Caesium silver antimony bromide (Cs2AgSbBr6) and Cs3Sb1.86Bi0.14Cl9 have energy gaps of 1.64 and 2.88 eV, respectively. Cs3Bi2Br6.75Cl2.25's energy gap is 2.67 eV. Cs2FeAgCl6 exhibits an energy gap of approximately 1.55 eV. CsSc(SeO3)2 possesses an energy gap of 5.2 eV. Cesium molybdenyl iodate (CsMoO3(IO3)) (Eg = 3.1 eV) is a wide-gap material.